| Material | E_g (eV) |
|---|---|
| monobasic potassium phosphate (KH2PO4) | 7.0 |
| Na2FeH4C5(N2O)3 | 2.45 |
| Ni(HO)2 | 3.5 |
| CsH3(SeO3)2 | 4.77 |
| C18H10Cl2O2S2 | 2.08 |
| VH0.5 | 0 |